Ca3Fe2Cl2O5
Band gap: 2.08 eV

TaFeSb
Band gap: 0.53 eV

La4FeSb2S10
Band gap: 1.0 eV

K0.8Fe1.6Se2
Band gap: 0.5 eV

TaFe2
Band gap: 0 eV

Er2Fe3Si5
Band gap: 0 eV